compound	value (experimental) [1e-2 pm per at.% Au]
Au (Fm-3m): Slope of the nearest-neighbour distance (Burgers vector, a/sqrt(2)) with Au content in Pd-rich fcc Au-Pd alloys, 0 to 50 at.% Au; positive means the lattice expands as Au replaces Pd, and so shrinks as Pd replaces Au	13.32